RbPbCO3F has a wider gap (4.1 eV) than BiOCl (3.22 eV).

ThO2 has a gap of 5.75 eV.

SnWO4 (α) is a semiconductor with a gap of approximately 1.7 eV.

Hg(CNO)2 exhibits a gap of 4.4 eV.

Take the gap of Sn(IO3)4 to be 3.96 eV.